GeS0.39Se0.61
Energy gap: 1.33 eV

SnS0.34Se1.66
Energy gap: 1.41 eV

CuAlGeSe4
Energy gap: 2.25 eV

Ba2As2S4.8Se0.2
Energy gap: 1.92 eV